Ba4Ge3S9Cl2 is a semiconductor whose bandgap is approximately 2.91 eV.

Ag1.5Cu1.5PS4 (E_g = 2.37 eV) is a semiconductor.

What is the bandgap of GeSnS3? It is 2.23 eV.

GeS2 possesses a bandgap of 3.4 eV.